Table 7. Band gap of some solids
Material	Eg (eV)
BaSi2O2N2	6.6
Ba2YNbO6	3.8
GdAlO3	7.08
K3Li2Nb5O15	3.2
Li3CuO3	0.88
Zn2Mo3O8	1.9